Measured properties

Al2SiO5 (Pnma): Linear compressibility of the mean Si-O bond in sillimanite under hydrostatic pressure, 0 to 5.29 GPa; positive means the bond shortens by measurement -> value 0.00089 1/GPa